GeS0.79Se0.21
Energy gap: 1.49 eV

CeRhGe3
Energy gap: 0 eV

copper zinc germanium selenide
Energy gap: 1.63 eV

ZrGeTe
Energy gap: 0 eV

Sr2GeSe4
Energy gap: 2.0 eV

Cu2BaGeS4
Energy gap: 2.49 eV